NaYbO2
Gap: 4.5 eV

NaSb
Gap: 0.82 eV

Na(FeSb3)4
Gap: 0 eV

Na2Zn2S3
Gap: 3.6 eV